ErMnO3 is characterized by an energy gap of 1.6 eV.

Cd0.95Mn0.05Te's energy gap is 1.66 eV.

The energy gap of Li2MnO3 is 2.17 eV.

Sr2MnGe2O7 exhibits an energy gap of 3.5 eV.

For Co2MnSi, the energy gap is zero.

Mn3P has no energy gap: it is a metal.